The band gap of NaLa(WO4)2 is about 4.07 eV. Na0.2K0.8AsSe2 has a band gap of approximately 2.07 eV. The valence and conduction bands of Bi0.5Na0.5TiO3 are separated by about 3.3 eV. Na2Ca2(CO3)3 is an insulator whose band gap is 6.05 eV. Hg2Na is a metal, with no band gap. Sodium iridate's band gap is 0.42 eV. For Cs2NaLa0.995Ce0.005Br6, $E_g$ = 5.95 eV. NaInSnS4 has a band gap of approximately 2.4 eV. Sodium antimonate ($E_g$ = 3.6 eV) is a wide-gap material. The conduction band of Na2ZnGe2Se6 lies 2.36 eV above its valence band.